Fe7P8O28 (C2221, 293 K) | experimental | unit cell a = 8.433 Å, b = 9.695 Å, c = 23.663 Å, 11.25 Å³ per atom
N2H8PO3F (P21/c, 238 K) | experimental | unit cell 8.93 Å³ per atom